Mn2Ga2S5
Band gap: 1.58 eV

CaCe2S4
Band gap: 2.15 eV

Eu2ZnGe2S6O
Band gap: 2.35 eV

Cu3BiS3
Band gap: 1.2 eV

NaLiZnS2
Band gap: 3.41 eV

Rb6(PS5)(P2S10)
Band gap: 2.3 eV

Y2O2S
Band gap: 4.7 eV

ZnCe6Si2S14
Band gap: 1.8 eV

CrSbS3
Band gap: 0.9 eV

CaS
Band gap: 4.4 eV